SrEr2S4 has a wider band gap (3.54 eV) than CuTaO3 (2.23 eV). Eg(SrBi2Ta2O9) = 4.0 eV. The band gap in Sr2SiS4 amounts to 4.35 eV. SrSn4 is a metal (Eg = 0 eV). SrIr2 is a metal (Eg = 0 eV). Another example is SrAl12O19, with a band gap of 7.6 eV. Sr2TaInO6 (Eg = 3.84 eV) is a wide-gap material. Another example is Sr2PbO4, with a band gap of 1.75 eV. Sr2ZnO2Cl2 has a 3.66 eV band gap.